Laboratory data

formula, source, value [GPa per mol% Nd]
"LaGaO3 (R-3c): Approximate rise of the pressure at which orthorhombic (Pbnm) LaGaO3 turns rhombohedral (R-3c), per mol% of La replaced by Nd, up to 20% Nd (2.2 GPa when undoped); positive means Nd destabilises the rhombohedral phase relative to the orthorhombic one", experimental, 0.45